C₈H₂₂N₂O₂₀ (E_g = 4.01 eV) is a wide-gap material.

The band gap in Ga0.999Eu0.001N amounts to about 3.39 eV.

Yttrium mononitride's band gap is approximately 1.5 eV.

Take the band gap of CuNbN₂ to be approximately 1.3 eV.

Ca₃PbN is metallic, so its band gap is 0 eV.

Consider Zr2.86N3.52O0.48, which has a band gap of approximately 1.75 eV.